Reported measurements

According to lab measurements, ZrMo2 (Fd-3m, polycrystal, 99.3% dense) has a longitudinal speed of sound of 5.7 km/s.

In the laboratory, PbGa6Te10 (P3221, ceramic, 98% dense, alpha, trigonal filled beta-Mn type, 298 K) shows a longitudinal speed of sound of 2.7 km/s.

According to lab measurements, V3Si (Pm-3n) has a longitudinal speed of sound of 7.1 km/s.

In the laboratory, Ti3AlCN (P63/mmc, 99% dense) shows a longitudinal speed of sound of 9.1 km/s.

In the laboratory, UN (Fm-3m, polycrystal) shows a longitudinal speed of sound of 4.8 km/s.

In the laboratory, Sm (R-3m) shows a longitudinal speed of sound of 2.9 km/s.

In the laboratory, Cu2.94Ag0.06SbSe4 (I-42m, 95.7% dense, 295 K) shows a longitudinal speed of sound of 3.9 km/s.

According to lab measurements, Mn1.071Ag0.02Zn0.009Te (P63/mmc) has a longitudinal speed of sound of 3.8 km/s.

According to lab measurements, Na0.91Ca0.09Al1.09Si2.91O8 (P-1) has a longitudinal speed of sound of 6.1 km/s.

In the laboratory, ZnSb (Pbca, at room temperature, from ultrasonic elastic constants) shows a longitudinal speed of sound of 3.9 km/s.

According to lab measurements, Ge0.75Sn0.25Te (R3m) has a longitudinal speed of sound of 3 km/s.

According to lab measurements, Mo2C (Pbcn, polycrystal) has a longitudinal speed of sound of 6.9 km/s.

In the laboratory, Ca3Al2Si3O12 (Ia-3d, 295 K) shows a longitudinal speed of sound of 9.3 km/s.

According to lab measurements, Np (Pnma, polycrystal, 298 K) has a longitudinal speed of sound of 3.3 km/s.